With a band gap of approximately 0.5 eV, Ge2Sb2Te5 is a semiconductor. LiGaTe2 has a 2.31 eV band gap. SiSbTe3 is a semiconductor. Its band gap is 0.6 eV. ZrGeTe4 is characterized by a band gap of 0.5 eV. Consider Ni3TeO6, which has a band gap of 2.6 eV. It takes 1.4 eV to lift an electron across the band gap of ZnIn2Te4. How wide is the band gap in Hg3In2Te6? It's 0.72 eV. The band gap of Li2SnTeO6 is about 4.0 eV. In2Mo6Te6 has a band gap of 0 eV. It is a metal. The conduction band of Ag2Mo3Te3O16 lies 2.85 eV above its valence band.